C8H6Cl2N2's forbidden gap is 3.8 eV. The forbidden gap of KH3(SeO3)2 is 4.88 eV. The accepted value for the forbidden gap of NH4H2PO4 is about 6.8 eV. H2's forbidden gap is about 15.0 eV. Another example is C24H26N2O2S2, with a forbidden gap of about 2.74 eV. C30H38N2O2S2 is characterized by a forbidden gap of around 2.52 eV.